The band gap of Li3CuO3 (0.88 eV) is narrower than that of La5Ti2CuS5O7 (1.9 eV). It takes 2.64 eV to lift an electron across the band gap of EuC4O4. Zn3Ta2O8 has a 4.5 eV band gap. NaH4C3N3O4 is an insulator. Its band gap is 5.06 eV. CeScO3 is a semiconductor. Its band gap is around 2.91 eV. The band gap of Nb2O5 is 3.4 eV. $E_g$(La2O3) = 6.0 eV. What is the band gap of Fe2TiO4? It is 2.12 eV. The accepted value for the band gap of MnO2 (β) is about 0.26 eV.